YCo5 (P6/mmm, powder, 4.24 K) | experimental | saturation moment per atom 1.283 μB
YMn6Sn5.45Ga0.55 (P6/mmm, doped, hexagonal P6/mmm kagome (166 type), along a, 1.8 K) | experimental | saturation moment per atom 0.7577 μB